Y2SiO5 exhibits a forbidden gap of about 6.69 eV. CH4N2O ($E_g$ = 6.18 eV) is an insulator. V2O5's forbidden gap is around 2.24 eV. UTeO has a forbidden gap of 0 eV. It is a metal. Bi2Mo2O9 exhibits a forbidden gap of 3.1 eV. Gd3Al5O12's forbidden gap is 5.87 eV. The forbidden gap in Be0.6Zn0.4O amounts to about 5.01 eV. Consider Lu2O3, which has a forbidden gap of around 5.5 eV. NaRhO2 is a semiconductor whose forbidden gap is 1.8 eV. For SrSnO3, the forbidden gap is 4.16 eV.